The forbidden gap of Cu2.06Zn1.02Ge0.57Si0.41Se4 is 1.54 eV. SiP is a semiconductor whose forbidden gap is approximately 1.71 eV. TiSi is metallic, so its forbidden gap is 0 eV. What is the forbidden gap of YbRh2Si2? It has none, as it is a metal. With a forbidden gap of approximately 4.91 eV, CaAlSiN3 is a wide-gap material. Rh4Sc5Si10 has a forbidden gap of 0 eV. It is a metal. The valence and conduction bands of OsSi2 are separated by 1.4 eV. TiSi2 is a metal, with no forbidden gap. The accepted value for the forbidden gap of Ce3Cl(SiS4)2 is about 2.77 eV. For MgPtSi, the forbidden gap is zero.